AuZn is metallic, so its band gap is 0 eV. Another example is KPAuSe3, with a band gap of about 1.93 eV. The conduction band of Cs2Au2I6 lies 1.31 eV above its valence band. AuTh2 has a band gap of 0 eV. It is a metal. What is the band gap of CeAuAl3? It has none, as it is a metal. The band gap of LuAu is 0 eV, as it is metallic.